Cs₃Sb₂I₉ exhibits a band gap of 2.04 eV. The band gap in TlSn₂I₅ amounts to 2.14 eV. Consider AgBr0.75I0.25, which has a band gap of around 2.45 eV. Bi₂BrIO₂ possesses a band gap of 1.86 eV. Take the band gap of Pb₅S₂I₆ to be 1.8 eV. I is a semiconductor whose band gap is approximately 1.3 eV. Consider CsGeI₃, which has a band gap of 1.6 eV. Ho₄O₄Se₃ is a semiconductor. Its band gap is around 1.34 eV. Ho is a metallic conductor, and has no band gap. The band gap of HoB₆ is 0 eV, as it is metallic.